RbCuZrS3 exhibits a forbidden gap of 1.44 eV.

The forbidden gap in CuTa2O6 amounts to 2.4 eV.